Table 9. Gap of some solids
Material	$E_g$ (eV)
SmHfO2N	2.85
Ba3Si6O12N2	5.25
LaZrO2N	2.8
Mn0.55Zn0.45GeN2	2.6